Table 4. Bandgap of some solids
Material	$E_g$ (eV)
TlDyP2Se6	2.03
Tl2SnTe5	0.25